When LiH (Fm-3m, elastic) is measured, the Debye temperature is 1135 K. When Ga (Cmce, elastic, 4.2 K) is measured, the Debye temperature is 328 K.